Gap
- SiH0.8O0.1Cl0.1: 2.53 eV
- CeClO: 3.05 eV
- Y₂C₂Cl₂: 0 eV
- Ba1.724H2.447Cl: 3.1 eV
- CuTeCl: 1.4 eV
- bismuth sulfide chloride (BiSCl): 1.89 eV